Values from experiment

When C5H6ON3Cl (Fdd2, 293 K) is measured, the unit cell is a = 18.734 Å, b = 19.448 Å, c = 7.724 Å, 10.99 Å³ per atom. When C6H13O2N3S (P-1, 173 K) is measured, the unit cell is 9.25 Å³ per atom. Researchers measured GaH4C6S2NCl4 (P212121, 296 K) and found that its unit cell is a = 8.69 Å, b = 9.687 Å, c = 14.621 Å, 17.10 Å³ per atom. Researchers measured BaMnO3 (R-3m, powder, 15R rhombohedral, hexagonal setting, 300 K) and found that its unit cell is a = 5.698 Å, c = 35.335 Å. Researchers measured Ag2BaSnSe4 (I222) and found that its unit cell is a = 7.116 Å, b = 7.499 Å, c = 8.337 Å. When Y4Ti(SeO)4 (C2/m, powder, 295 K) is measured, the unit cell is b = 3.711 Å. When ZnP2H7NO8 (P21/c, 298 K) is measured, the unit cell is 10.29 Å³ per atom. When C24H20AsI (I-4, 294 K) is measured, the unit cell is a = 12.174 Å, c = 6.885 Å, 11.09 Å³ per atom. Researchers measured Ag0.262Pd0.738 (Fm-3m, 128 nm) and found that its unit cell is a = 3.936 Å. When EuTiO3 (Pm-3m) is measured, the unit cell is a = 3.905 Å, 11.91 Å³ per atom. Researchers measured ZrRhGa (P-62m) and found that its unit cell is a = 7.214 Å, c = 3.367 Å. When NaIO4 (I41/a) is measured, the unit cell is a = 5.322 Å, c = 11.93 Å, 14.08 Å³ per atom.